The accepted value for the energy gap of RuSb2 is 0.3 eV. For ZnSb, the energy gap is 0.56 eV. The conduction band of Cu3SbSe4 lies 0.31 eV above its valence band. Tb4GaSbS9 has a 2.44 eV energy gap. The accepted value for the energy gap of Bi1.1Sb0.9Te2S is 0.36 eV. Mg3Sb1.5Bi0.5 is a narrow-gap material with an energy gap of around 0.28 eV. It takes 2.4 eV to lift an electron across the energy gap of TiIrSb. Consider Mg3Sb1.4Bi0.6, which has an energy gap of 0.27 eV. Ce3Pt3Sb4 is characterized by an energy gap of 0.08 eV. Take the energy gap of Ca5Sb2(NH)2 to be approximately 1.88 eV.